{"formula": "SiO2 (P3221, along c, 295 K): Pressure derivative of the thermal diffusivity (not conductivity) of single-crystal alpha-quartz parallel to the c axis, at room temperature, at pressures up to 33 kbar (positive: rises under compression)", "source": "measured", "value [1e-4 cm2/(s kbar)]": 5.6}